ThIrSi is metallic, so its bandgap is 0 eV. KThCuS3 possesses a bandgap of around 2.95 eV. It takes approximately 2.22 eV to lift an electron across the bandgap of ThSO. Ir3Th has no bandgap: it is a metal. CuIn5Te8 is a semiconductor with a bandgap of 0.94 eV. With a bandgap of about 0.9 eV, Cu0.68Ag0.3InTe2 is a semiconductor. Cd5Te4Se possesses a bandgap of around 1.43 eV. GeTe's bandgap is 0.7 eV. Another example is HgIn2Te4, with a bandgap of about 0.86 eV. It takes approximately 0.43 eV to lift an electron across the bandgap of Ag8GeTe6.